How wide is the band gap in Cs2MgGe3Se8? It's 2.04 eV.

It takes approximately 3.2 eV to lift an electron across the band gap of calcium magnesium nitride (CaMg2N2).

With a band gap of about 2.62 eV, Li2MgSnSe4 is a semiconductor.

For barium magnesium tetrafluoride, Eg = 9.5 eV.